$E_g$(SrCdSiS4) = 3.61 eV.

YSi has a band gap of 0 eV. It is a metal.

What is the band gap of TiSiRu2? It is about 0.24 eV.

For Mn4Si7, $E_g$ = 0.6 eV.

YPd2Si2 has a band gap of 0 eV. It is a metal.

For Mn5Si3, the band gap is zero.